The band gap of Bi0.5Y0.5VO4 is around 2.7 eV.

The band gap of Ag2BiO3 is around 1.25 eV.

Cs3Bi2I6Br3 is a semiconductor with a band gap of 2.05 eV.

What is the band gap of UBi2? It has none, as it is a metal.